ReSi1.75
Energy gap: 0.15 eV

Cu2Sn0.5Si0.5S3
Energy gap: 1.4 eV

Cu2.07Zn1.06Ge0.86Si0.10Se4
Energy gap: 1.36 eV

Ag2ZnSiS4
Energy gap: 3.28 eV

EuCo2Si2
Energy gap: 0 eV

Si
Energy gap: 1.12 eV